Experimental results

formula & method & value [A^3] \\
\hline
Cs3Bi2Br9 (P-3m1, powder): Unit-cell volume (one formula unit) of trigonal Cs3Bi2(Br,Cl)9 with about 25% of the Br replaced by Cl; it is smaller than the 544.6 A^3 of pure Cs3Bi2Br9 in the same study & experiment & 523.9 \\
BaTiO3 (P4mm, polycrystal, 97% dense): Tetragonal unit-cell volume with 10% of Ba replaced by Sr, down from 64.43 A^3 in undoped BaTiO3 & experiment & 63.84 \\
RbAlF4 (P4/mbm, powder): Cell volume (four formula units) of the orthorhombic Pmmn phase of RbAlF4 at very low temperature, far below the 282 K transition & experiment & 324.3 \\
TiO2 (I41/amd): Unit cell volume of rutile TiO2 (2 formula units), against 136.30 A^3 for anatase (4 formula units); the change from anatase to rutile shrinks the volume per formula unit by 8.4% & experiment & 62.42 \\
TiO2 (C2/m, nanostructure): Volume of the conventional monoclinic cell (8 formula units) of TiO2(B) with 3% of Ti replaced by Zr, up from 279.394 A^3 in the undoped sample & experiment & 280.36 \\
YVO3 (Pnma, powder, 65 K): Cell volume (four formula units) of YVO3 with G-type antiferromagnetic order at 65 K; it is smaller than the 223.220 A^3 measured with C-type order at 80 K, just above the first-order spin and orbital transition & experiment & 222.87 \\
Fe3P (I-4, polycrystal): Unit-cell volume (32-atom I-4 cell) at ambient conditions of Fe3P with half of its P replaced by S, Fe3(P0.5S0.5); an absolute volume, not a change. The volume varies roughly linearly with S content between Fe3P and Fe3S & experiment & 373.02 \\
KrF2 (P42/mnm, 148 K): Volume of the conventional cell (two KrF2 molecules) of KrF2 in its low-temperature I4/mmm form (alpha-KrF2) instead of P42/mnm, at -125 degC & experiment & 113.32 \\
LaNbO4 (C2/c, powder, 293 K): Unit-cell volume (4 formula units) of monoclinic LaNbO4 with 10% of Nb replaced by Sb, at 20 °C & experiment & 334.43 \\
VSe2 (P-3m1, powder, 295 K): Volume per formula unit of 1T-VSe2 compressed to 12.2 GPa at room temperature, down from 59.296 A^3 at 0.2 GPa & experiment & 50.739 \\
FePt (P4/mmm, polycrystal, 295 K): Volume of the two-atom primitive cell of L10 FePt under a pressure of 72.8 GPa at room temperature, down from 27.706 A^3 at 0.1 GPa, with the L10 structure kept throughout & experiment & 22.64 \\